Q: What heat capacity has been measured for Ag (Fm-3m, 298.15 K)?
A: 25.4 J/(mol K).